Take the band gap of NH4H2PO4 to be 6.8 eV.

For BaSrTa2(NO2)2, Eg = 1.95 eV.